Table 3. Energy gap of some solids
Material	E_g (eV)
KSnAs	0.65
germanium arsenide (GeAs)	0.8
Ca2CdAs2	1.0
AsP	0.23
OsAs2	0.9
zirconium monoarsenide	0
Eu(ZnAs)2	1.12
LaRh2As2	0
GaAs0.2Sb0.8	0.68
InAs0.81P0.19	0.56